- KAg2AsO4 (I-42m, 293 K): unit cell (experimental) a = 5.903 Å, c = 7.082 Å
- Nd2H11C4P2O14 (P-1, 120 K): unit cell (experimental) 10.34 Å³ per atom
- Ba6Mg11F34 (P-1): unit cell (experimental) 13.25 Å³ per atom
- MnC5IO5 (Cmcm, 150 K): unit cell (experimental) a = 7.478 Å, b = 10.81 Å, c = 10.731 Å, 18.07 Å³ per atom